Laboratory data

MgZn2O3 (P63mc, optical transmission) by measurement -> band gap 4.0 eV
Si3N4 (Fd-3m, powder, soft X-ray emission and absorption) by measurement -> band gap 4.8 eV
InAs0.6Sb0.4 (F-43m, random alloy without CuPt ordering, photoluminescence, 13 K) by measurement -> band gap 0.1 eV
ZrS3 (P21/m, nanostructure, monoclinic, diffuse reflectance UV-vis) by measurement -> band gap 2.0 eV
Zn0.9Co0.1O (P63mc, wurtzite, UV-Vis absorption) by measurement -> band gap 3.2 eV
SnS0.1Se0.9 (Pnma, orthorhombic layered, diffuse reflectance UV-Vis spectroscopy) by measurement -> band gap 0.9 eV
EuFeO3 (Pnma, film, spectroscopic ellipsometry) by measurement -> band gap 2.5 eV
Eu(ZnAs)2 (P-3m1, absorption edge in infrared reflectivity and transmission, 300 K) by measurement -> band gap 1.1 eV
BiMnO3 (C2/c, powder, monoclinic distorted perovskite, soft X-ray emission and absorption) by measurement -> band gap 0.9 eV
Ba2AlSbS5 (Pnma, powder, diffuse reflectance, 295 K) by measurement -> band gap 2.6 eV
NH4V4O10 (C2/m, powder, monoclinic layered, UV-vis diffuse reflectance) by measurement -> band gap 2.3 eV
Gd1.05Sc0.95Se3 (Cmcm, optical band gap) by measurement -> band gap 1.2 eV
Ag2BiI5 (R-3m, UV-vis absorption) by measurement -> band gap 1.8 eV
Y0.667Cu3Ti4O12 (Im-3, powder, cubic double perovskite, CaCu3Ti4O12 type, UV-visible diffuse reflectance) by measurement -> band gap 1.8 eV
BiOCl (P4/nmm, powder, tetragonal, UV-vis diffuse reflectance) by measurement -> band gap 3.4 eV
La2Co2Se2O3 (I4/mmm, powder, optical absorption) by measurement -> band gap 1.4 eV
RhSeCl (P63mc, powder, transmission EELS onset, 295 K) by measurement -> band gap 1.4 eV
Zn0.99Bi0.01O (P63mc, film, optical transmittance and reflectance) by measurement -> band gap 3.3 eV
Cd0.8Mn0.2Te (F-43m, band-edge photoluminescence (acceptor-bound exciton), 0 K) by measurement -> band gap 1.9 eV
BaZnGeSe4 (Ama2, powder) by measurement -> band gap 2.5 eV
Cu2ZnSn0.5Ge0.5S4 (I-4, UV-vis diffuse reflectance) by measurement -> band gap 1.9 eV
Nb3Se12I (P4/mnc, activated resistivity above the 274 K transition) by measurement -> band gap 0.2 eV
Hg3Te2Cl2 (I213, absorption edge, 295 K) by measurement -> band gap 2.6 eV
Zn0.94Cu0.06O (P63mc, doped, wurtzite, UV-visible transmittance) by measurement -> band gap 3.3 eV
AgBr (Fm-3m, powder, UV-vis diffuse reflectance) by measurement -> band gap 2.5 eV
Zn2PN3 (Cmc21, powder, diffuse reflectance) by measurement -> band gap 3.7 eV
MoSe2 (P63/mmc, film, 3 layers, scanning tunnelling spectroscopy, 5 K) by measurement -> band gap 1.3 eV
LiMgVO4 (Cmcm, powder, UV-Vis diffuse reflectance) by measurement -> band gap 3.4 eV
Ni0.98Li0.02O (R-3m, film, optical absorption) by measurement -> band gap 3.8 eV
Ga0.995Si0.005Se (P63/mmc, nanostructure, 8 layers, deep-level optical spectroscopy and steady-state photocapacitance, 20 K) by measurement -> band gap 2.2 eV
Ni(CN)2 (I41/amd, powder, diffuse reflectance edge (Kubelka-Munk)) by measurement -> band gap 2.0 eV
Bi4MoWO12 (Pca21, diffuse reflectance) by measurement -> band gap 2.6 eV